USnAu is a metal (Eg = 0 eV). Ti6Sn5 has no band gap: it is a metal.